Iron diarsenide is characterized by a band gap of 0.2 eV. What is the band gap of manganese arsenide? It has none, as it is a metal. For InAs0.66P0.34, E_g = 0.7 eV. GaAs0.5Sb0.5 is known to have a band gap of 0.81 eV. E_g(K2SnAs2S6) = 1.89 eV. Hg3AsSe4I has a wider band gap (2.13 eV) than As0.72P0.28 (0.17 eV). KCa2Fe4As4F2 is a metallic conductor, and has no band gap. The band gap of silver thioarsenite is around 2.0 eV. The valence and conduction bands of In0.99Ga0.01As are separated by 0.41 eV.